Cs2SnI3.18Br2.82 is a semiconductor. Its band gap is 1.52 eV. BiOBr0.375I0.625's band gap is 1.76 eV.